Table 4. Band gap of some solids
Material	$E_g$ (eV)
FeAgO₂	1.82
iron tetraphosphide	0.32
iron(III) titanate (Fe₂TiO₅)	2.2
iron diarsenide (FeAs₂)	0.2
TlFeSe₂	0.68
ytterbium ferrite	2.1